Values from experiment

## Li3BO3 (P21/c)
Measured results
unit cell: 8.74 Å³ per atom

## CF3I (Cmce, powder, 130 K)
Measured results
unit cell: a = 7.535 Å, b = 5.849 Å, c = 19.323 Å

## Li4CrSbO6 (C2/c, 298 K)
Measured results
unit cell: a = 5.124 Å, b = 8.845 Å, c = 9.798 Å

## C3H7O2N (P212121, 100 K)
Measured results
unit cell: a = 5.773 Å, b = 5.952 Å, c = 12.246 Å, 8.09 Å³ per atom

## Er2Si3Ni (P6/mmm)
Measured results
unit cell: a = 3.96 Å, c = 3.986 Å

## MnSb (P63/mmc)
Measured results
unit cell: a = 4.13 Å, c = 5.8 Å, 21.42 Å³ per atom

## Ba5TaNb3O15 (P-3m1, 298 K)
Measured results
unit cell: a = 5.796 Å, c = 11.796 Å

## C6H5N3 (P21/m, 120 K)
Measured results
unit cell: 10.31 Å³ per atom